| Compound | E_g (eV) |
|---|---|
| rubidium chloride (RbCl) | 8.29 |
| RbAu(IO3)4 | 2.5 |